formula & method & unit cell \\
\hline
Rb2TaCuSe4 (Fddd) & experiment & b = 13.92 Å \\
LiNa2(NH2)3 (P42/m, powder) & experiment & a = 6.28 Å, c = 11.14 Å \\
VCu13Sn3S16 (P-43n, 293 K) & experiment & a = 10.77 Å, 18.9 Å³ per atom \\
CsAuF6 (R-3, powder) & experiment & c = 8 Å \\
K2UF6 (P-62m) & experiment & a = 6.55 Å, c = 3.75 Å, 15.5 Å³ per atom \\
SiRh (Pnma) & experiment & a = 5.55 Å, b = 3.06 Å, c = 6.37 Å \\
Bi (R-3m, 4.2 K) & experiment & a = 4.53 Å, c = 11.8 Å \\
NiBiSe (P213) & experiment & a = 6.21 Å \\
BaBe2Si2O7 (Pmn21) & experiment & a = 11.65 Å, b = 4.92 Å, c = 4.67 Å, 11.2 Å³ per atom \\
Bi6.8Gd0.2Fe3Ti3O21 (Fmm2, orthorhombic six-layer Aurivillius, Fm2m setting) & experiment & a = 5.47 Å, b = 5.49 Å, c = 57.53 Å \\
Ho2Ni15B9 (Cmce) & experiment & a = 16 Å, b = 11.66 Å, c = 11.32 Å, 10.2 Å³ per atom \\
BaFe1.918Co0.082As2 (I4/mmm) & experiment & a = 3.96 Å, c = 13 Å \\
MgZrMo3O12 (Pna21, 298 K) & experiment & a = 9.57 Å, b = 9.49 Å, c = 13.17 Å, 17.6 Å³ per atom \\
C8H24F6N7NiP (P-1, 293 K) & experiment & 9.0 Å³ per atom \\
MoH6C3N2O6 (P21/m, 173 K) & experiment & 10.8 Å³ per atom \\
C3H5O2N2Cl (P21/c, 198 K) & experiment & 9.5 Å³ per atom \\